For V6O13, the band gap is 0.12 eV. Lu0.5Ho0.5VO4 exhibits a band gap of approximately 3.68 eV. How wide is the band gap in V2Zn3O8? It's around 2.96 eV. V2O3 has a band gap of approximately 0.6 eV.